Cs2TiI2Br4 (Eg = 1.38 eV) is a semiconductor.

RbPb2Br4I is characterized by a band gap of 2.94 eV.

Tm(IO3)3 exhibits a band gap of about 4.1 eV.

BaNbO(IO3)5 is a wide-gap material with a band gap of 3.64 eV.

The band gap of Li6PS5I is around 3.91 eV.

For Cs2SnI5.28Br0.72, Eg = 1.29 eV.